YbV2BiO8
Band gap: 2.6 eV

Al10V
Band gap: 0 eV

Cs2LiVO4
Band gap: 3.7 eV

RbV3Sb5
Band gap: 0 eV

V
Band gap: 0 eV

Lu0.5Ho0.5VO4
Band gap: 3.68 eV

VB2
Band gap: 0 eV

V11Ge8
Band gap: 0 eV

V3Al
Band gap: 0 eV

Lu0.5Tm0.5VO4
Band gap: 3.66 eV